| Compound | E_g (eV) |
|---|---|
| lanthanum monogermanide | 0 |
| LaCu6 | 0 |